Laboratory data

compound, source, unit cell
Al5Co2 (P63/mmc), lab-measured, "a = 7.656 Å, c = 7.593 Å"
Li2B4O7 (I41cd), lab-measured, "a = 9.47 Å, c = 10.26 Å, 8.85 Å³ per atom"
Li2PrN5O15 (Pnnm), lab-measured, "a = 9.02 Å, b = 10.532 Å, c = 11.779 Å, 12.16 Å³ per atom"
"C10H5FO3 (P-1, 293 K)", lab-measured, 10.53 Å³ per atom
"Hf0.5Zr0.5O2 (Pca21, film)", lab-measured, c = 5.04 Å
CrMnFeCoNi (Fm-3m), lab-measured, a = 3.597 Å
"LiCoPO4 (Pnma, powder, orthorhombic olivine, Pnma setting)", lab-measured, "a = 10.212 Å, b = 5.927 Å, c = 4.705 Å"
Nb2O5 (C2/c), lab-measured, a = 12.73 Å